Laboratory data

formula & method & value [Sr fraction x of the A site] \\
\hline
Sr2CaWO6 (P21/c, powder): Lowest Sr fraction x in (Ba1-xSrx)2CaWO6 at which the room-temperature structure is still the monoclinic P21/n of Sr2CaWO6, so up to 40% of the Sr can be replaced by Ba without a change of space group; with more Ba it is I2/m (x = 0.5 to 0.3), then I4/m (x = 0.2 to 0.1), then cubic Fm-3m (x = 0) & experiment & 0.6 \\